Table 9. Forbidden gap of some solids
Material	E_g (eV)
CdGaInS4	2.58
Ti2In5	0
AgIn5S8	1.8
InBO3	5.3
Eu3InP3	0.5
Ga0.51In0.49P	1.9